According to lab measurements, C8H7O5 (P-1, 296 K) has a unit cell of 9.72 Å³ per atom. According to lab measurements, CdSbS2Cl (Pnma, 293.15 K) has a unit cell of a = 9.585 Å, c = 12.443 Å. In the laboratory, K2Zr2O5 (Pnna) shows a unit cell of a = 5.85 Å, b = 10.79 Å, c = 8.76 Å, 15.36 Å³ per atom. In the laboratory, C22H15Cl2NOPt (P-1, 150 K) shows a unit cell of 10.82 Å³ per atom. In the laboratory, LaH3 (Fm-3m, film, 300 nm) shows a unit cell of a = 5.616 Å. In the laboratory, Gd4O4Se3 (C2/m, powder, 295 K) shows a unit cell of b = 3.881 Å. According to lab measurements, H7C2SNO3 (P21/c, 120 K) has a unit cell of 8.54 Å³ per atom. In the laboratory, Ti2Se (Pnnm) shows a unit cell of a = 11.708 Å, b = 14.668 Å, c = 3.45 Å, 16.46 Å³ per atom. According to lab measurements, Sm2SbO2 (I4/mmm, 293 K) has a unit cell of a = 3.922 Å. According to lab measurements, Zn0.77Co0.23O (P63mc) has a unit cell of a = 3.253 Å, c = 5.204 Å. According to lab measurements, GaSe (R3m, 3-layer polytype) has a unit cell of a = 3.75 Å, c = 24 Å. According to lab measurements, Nb14S5 (Pnma) has a unit cell of a = 18.48 Å, b = 3.374 Å, c = 19.797 Å, 16.24 Å³ per atom. According to lab measurements, Ti2CCl2 (P-3m1, powder) has a unit cell of a = 3.228 Å, c = 8.697 Å. According to lab measurements, Ge (Fd-3m, powder) has a unit cell of a = 5.656 Å. According to lab measurements, Ba2CePaO6 (Fm-3m, powder) has a unit cell of a = 8.8 Å. In the laboratory, TaN (Fm-3m, powder) shows a unit cell of a = 4.33 Å.